How wide is the band gap in Cs3Bi2Br6.75Cl2.25? It's 2.67 eV.

CsBi4Te6 is a narrow-gap material. Its band gap is 0.1 eV.

C24H66N6O3Bi3I17 is a semiconductor with a band gap of 1.59 eV.

Cu3BiS3 has a band gap of 1.2 eV.

Ca5Bi2(NH)2 exhibits a band gap of about 0.94 eV.

Take the band gap of BiBr to be approximately 0.22 eV.

Take the band gap of AgBi(PSe3)2 to be around 1.4 eV.

How wide is the band gap in La0.92Bi1.08S3? It's approximately 0.98 eV.

Ag2BiO3's band gap is around 1.25 eV.

The band gap of Bi2Zr2O7 is approximately 2.27 eV.